| Compound | $E_g$ (eV) |
|---|---|
| Ba0.75Sr1.25ZnWO6 | 3.58 |
| BiYWO6 | 2.71 |